Reported measurements

Experiments find that NaNO2 (Imm2, along b) has a refractive index of 1.6547.